Some typical values of the band gap are 1.5 eV for LaZnPO, 3.6 eV for Na2Zn2S3, 2.32 eV for Zn0.88Mn0.12Te, 2.63 eV for CsZnErSe3, 1.31 eV for Cu2.09Zn1.06Ge0.95Se4, 2.34 eV for Zn0.9Mn0.1Ga2Se4, 3.28 eV for Zn2NBr, 0 eV for YbZnSn, 2.21 eV for ZnP2 (P41212) and 1.8 eV for ZnCe6Si2S14.